Band gap
- UFe4P12: 0.05 eV
- trilithium phosphate: 8.0 eV
- AsP: 0.23 eV
- trimolybdenum phosphide: 0 eV